Cs2SnBr4.25Cl1.75
Band gap: 3.33 eV

CsPbBr1.8Cl1.2
Band gap: 2.53 eV

YCuTe₂
Band gap: 0.6 eV

Au₃Cu
Band gap: 0 eV

CuGaSnSe₄
Band gap: 1.42 eV

CsCuBr₃
Band gap: 1.8 eV

BaCu2Ge0.3Sn0.7Se4
Band gap: 1.57 eV

CuHgSCl
Band gap: 1.52 eV

SrCuO₂
Band gap: 1.42 eV

Cu₂CdGeSe₄
Band gap: 1.2 eV